Bandgap
- CeYbS3: 1.3 eV
- Li4SnS4: 3.54 eV
- Sr2MnGe2OS6: 3.2 eV
- ZrSSe: 1.46 eV
- AgAsS2: 2.08 eV
- Al2S3: 4.1 eV